KSrCO₃F is an insulator whose bandgap is about 6.36 eV.

The accepted value for the bandgap of KSnAs is 0.65 eV.